Laboratory data

compound & method & saturation moment per atom [μB] \\
\hline
Sc0.7Nb0.3Fe2 (P63/mmc, 4 K) & experiment & 0.7933 \\
EuFeRuAs2 (I4/mmm, 2 K) & experiment & 1.364 \\
GdNi2.7Co0.3 (R-3m, 2 K) & experiment & 1.552 \\
MnSnCoNi (F-43m, 5 K) & experiment & 1.2 \\
VFe (Pm-3m) & experiment & 0.41 \\
Ga2.68Ge0.32Fe (P42/mnm) & experiment & 0.054 \\
NiCr2O4 (Fddd) & experiment & 0.04286 \\
TmAl2 (Fd-3m, 2 K) & experiment & 2.137 \\